GeSbBiTe4 (E_g = 0.2 eV) is a narrow-gap material.

La2NiGe3 is a metal, with no band gap.

The band gap of BaAlGe is 0 eV, as it is metallic.

Na8Mn2(Ge2Se6)2 exhibits a band gap of about 1.95 eV.